{"formula": "Ti0.96Gd0.04O2 (I41/amd, nanostructure)", "source": "lab-measured", "unit cell": "a = 3.799 Å, c = 9.477 Å"}
{"formula": "C14H8Se2 (P21/c)", "source": "lab-measured", "unit cell": "a = 12.037 Å, b = 6.025 Å, c = 8.42 Å"}
{"formula": "Tb3InN (Pm-3m)", "source": "lab-measured", "unit cell": "a = 4.813 Å, 22.29 Å³ per atom"}
{"formula": "Ti5Al11 (I4/mmm)", "source": "lab-measured", "unit cell": "a = 3.917 Å, c = 16.524 Å"}